Band gap
- Pu: 0 eV
- PuP: 0 eV
- PuAl₂: 0 eV
- PuB₂C: 0 eV
- PuPt₂: 0 eV
- Rb₃AuP₂Se₈: 2.22 eV